Experimental results

## Cs2Mg2Cr3O12 (P213, powder, at 589 nm)
Lab-measured results
refractive index: 1.9

## N2H8BeF4 (Pnma, powder, at 589 nm, middle principal value)
Lab-measured results
refractive index: 1.4

## MgH2 (P42/mnm, at 589.3 nm, alpha, rutile type, along c)
Lab-measured results
refractive index: 2

## Ba2Si3O8 (P21/c, powder, at 589 nm, middle principal value)
Lab-measured results
refractive index: 1.6